With a band gap of 5.53 eV, LuGG is an insulator. For gallium monotelluride, the band gap is approximately 1.66 eV.